{"formula": "CdTe (F-43m, film, 10 nm, 1.6 K): Valence-band shear deformation potential b for tetragonal strain along [001], from the slope of the light-hole/heavy-hole exciton splitting against biaxial in-plane strain (-0.06% to -0.35%) in lightly Mn-doped quantum wells: the gaps split by 2|b(e_zz - e_xx)|, tensile strain positive; negative b means stretching along [001] makes the heavy-hole gap the lower one; uncertainty 0.11 eV", "source": "measured", "value [eV]": -0.94}
{"formula": "Ga2O3 (R-3c, alpha (trigonal, corundum), 300 K): bowing of direct optical gap at Gamma versus Al fraction x, quadratic fit with end points fixed at 5.4 eV (Ga2O3) and 8.6 eV (Al2O3)", "source": "measured", "value [eV]": 1}
{"formula": "CuI (F-43m, film): Photon energy of the emission assigned to an electron falling from the conduction band minimum to the Cu vacancy acceptor level (the free exciton line of the same films lies higher, at 3.02 eV)", "source": "measured", "value [eV]": 2.96}
{"formula": "LiCSN (Pnma, polycrystal): Dilute-limit formation enthalpy of one Schottky pair (a Li vacancy plus a vacancy of the whole SCN anion) in anhydrous LiSCN, from a cube-root-law fit to conductivity measured up to 270 °C with a defect interaction that follows thermal expansion; positive means energy is needed to form the pair", "source": "measured", "value [eV]": 0.8}
{"formula": "InP (F-43m): Bowing parameter b of the direct gap of In1-xGaxP at room temperature, E0(x) = (1-x)E0(InP) + xE0(GaP) - b x(1-x); positive b means the gap rises with Ga less than linear interpolation gives", "source": "measured", "value [eV]": 0.49}
{"formula": "WSeS (P3m1, film, 1 layer): Photon energy, at room temperature, of the photoluminescence from excitons bound to single sulfur vacancies in a Janus WSSe monolayer. It lies below the free neutral exciton, which the source puts at 1.84 eV. The peak is a fitted component of a broad defect band, assigned to the S vacancy by comparison with DFT levels", "source": "measured", "value [eV]": 1.68}
{"formula": "GaN (P63mc): Height of the Ni acceptor level above the valence-band top, in GaN with 2.7e17 Ni atoms per cm3", "source": "measured", "value [eV]": 1.5}
{"formula": "LaNi5 (P6/mmm): Approximate binding energy (positive means below the Fermi level) of the Cu 3d band that appears in the valence-band photoemission spectrum of metallic LaNi5-xCux when Cu replaces Ni (x up to about 2); the Ni 3d band shows no visible change", "source": "measured", "value [eV]": 3.3}
{"formula": "BaBrF (P4/nmm, 295 K): Peak photon energy of the optical absorption band, inside the band gap, assigned to the F(F-) centre (a fluorine vacancy holding one electron, neutral) in Kr-ion-irradiated BaFBr, at room temperature", "source": "measured", "value [eV]": 2.62}
{"formula": "LiGaS2 (Pna21): Photon energy of the blue photoluminescence band assigned to sulfur vacancies (F-centres) on the less stable of the two inequivalent S sites, which appears first when LiGaS2 is annealed in vacuum", "source": "measured", "value [eV]": 2.74}
{"formula": "SnO2 (P42/mnm, film): Optical band gap of a Li-doped SnO2 film sprayed from a solution with 5 wt% Li/Sn (Li content of the film not measured); Li widens the gap, from 3.72 eV undoped and 3.82 eV at 4 wt%", "source": "measured", "value [eV]": 3.87}
{"formula": "GaP (F-43m, 80 K): Shear deformation potential Xi_u of the X conduction valleys, 6.2 ± 0.6 eV per unit strain (tension positive). The [001] valley shifts relative to the in-plane valleys by Xi_u times (e_zz - e_xx), so it drops when the [001] axis is compressed. From uniaxial stress, with estimated elastic compliances", "source": "measured", "value [eV]": 6.2}
{"formula": "CuSbS2 (Pnma, nanostructure): Decrease of the direct optical gap in thin CuSbS2 platelets (1-5 nm thick) relative to thick ones (25-50 nm), from 1.57 to 1.52 eV; positive means the thinner platelets have the smaller gap", "source": "measured", "value [eV]": 0.05}
{"formula": "GaN (P63mc, film): Band-gap bowing parameter b of N-rich GaN1-yAsy with y up to 0.067 (positive b means the gap lies b*y*(1-y) below the straight line from GaN to GaAs, so As lowers the gap)", "source": "measured", "value [eV]": 16.8}
{"formula": "CdTe (F-43m): Arrhenius activation energy for diffusion of indium in CdTe held at Cd saturation, between about 400 and 850 C", "source": "measured", "value [eV]": 2.21}
{"formula": "P (Cmce, film, 20 nm, 295 K): Band gap (room-temperature photoluminescence peak) of a 20 nm black phosphorus flake under in-plane biaxial compression of 0.66% (strain quoted along zigzag), down from 0.35 eV at zero strain", "source": "measured", "value [eV]": 0.22}